Laboratory data

Experiments find that SiO2 (P3121, powder, alpha-quartz) has a unit cell of a = 4.92 Å, c = 5.4 Å.
Experiment gives Mn3F8 (P21, 183 K) a unit cell of a = 5.53 Å, b = 4.88 Å, c = 9.91 Å.
Experiment gives Na3BiO4 (P2/c) a unit cell of a = 5.87 Å, b = 6.7 Å.
Experiment gives CeIrIn5 (P4/mmm) a unit cell of a = 4.67 Å, c = 7.5 Å.
Experiments find that Tm(OH)2Cl (P21/m, 140 K) has a unit cell of a = 6.21 Å, b = 3.58 Å, c = 6.57 Å.
Experiments find that PrLiGe2 (Pnma, 200 K) has a unit cell of a = 7.78 Å.
Experiments find that TbHSO5 (P21/c, 100 K) has a unit cell of 11.1 Å³ per atom.
Experiment gives GdInCu2 (Fm-3m, polycrystal, 298 K) a unit cell of a = 6.66 Å.
Experiment gives CsTl0.89Cl3 (I4/m) a unit cell of a = 17.25 Å, c = 11.1 Å.
Experiments find that Tl4V5CdClO15 (P4) has a unit cell of a = 9.15 Å, c = 5.41 Å, 17.4 Å³ per atom.
Experiment gives Sm3CoGe2 (Pnma, polycrystal) a unit cell of a = 11.71 Å, b = 4.23 Å, c = 11.24 Å.
Experiments find that Cu5H12C6N10 (P21/c, 295 K) has a unit cell of 11.5 Å³ per atom.
Experiments find that Cr2H12C3N2O7 (Pnma, 293 K) has a unit cell of a = 8.82 Å, b = 13.76 Å, c = 7.92 Å, 9.2 Å³ per atom.
Experiments find that Y0.2La0.2Nd0.2Sm0.2Gd0.2B6 (Pm-3m, cubic CaB6-type) has a unit cell of a = 4.13 Å.
Experiment gives Li2ThAs2O8 (P21/c, 293 K) a unit cell of 13.1 Å³ per atom.
Experiments find that Nb3Te4ClO15 (C2/c, 293 K) has a unit cell of 15.3 Å³ per atom.
Experiments find that ZrIr3B3.76 (P63/m) has a unit cell of a = 7.56 Å, c = 3.51 Å.
Experiment gives CsZnVF6 (Fd-3m) a unit cell of a = 10.41 Å.
Experiments find that PrFe0.25Ru0.75AsO (P4/nmm, tetragonal ZrCuSiAs type, 300 K) has a unit cell of a = 4.06 Å, c = 8.4 Å.
Experiments find that SmOs4P12 (Im-3, polycrystal) has a unit cell of a = 8.08 Å.
Experiment gives Na2ZrSi2O7 (P-1) a unit cell of 12.6 Å³ per atom.
Experiments find that Ba3Cr2O8 (R-3m, 296 K) has a unit cell of a = 5.75 Å, c = 21.39 Å, 15.7 Å³ per atom.
Experiments find that PrInAg2 (Fm-3m) has a unit cell of a = 7.08 Å, 22.1 Å³ per atom.
Experiments find that LaCdAsO (P4/nmm) has a unit cell of c = 9.23 Å.
Experiments find that Cu0.8Zn0.2SeO3 (Pnma, 295 K) has a unit cell of a = 5.94 Å, b = 7.41 Å, c = 5.24 Å.
Experiments find that SrAgSeF (P4/nmm) has a unit cell of a = 4.17 Å.
Experiment gives V4Zn3P6O24 (P-1) a unit cell of 11.0 Å³ per atom.
Experiments find that Mo4Sc2Al3C3 (C2/c, powder, monoclinic in-plane ordered 211 MAX phase (i-MAX)) has a unit cell of a = 9.35 Å, b = 5.4 Å, c = 13.87 Å.
Experiments find that C5H6O4N2 (P21/c, 213 K) has a unit cell of 10.5 Å³ per atom.
Experiment gives Cu2BiSeSO10 (P21/c, 293 K) a unit cell of 13.3 Å³ per atom.
Experiments find that HoAu3 (Pmmn) has a unit cell of a = 4.97 Å, b = 6.06 Å, c = 5.09 Å, 19.1 Å³ per atom.
Experiment gives Mg2Si (Fm-3m) a unit cell of a = 6.34 Å, 21.2 Å³ per atom.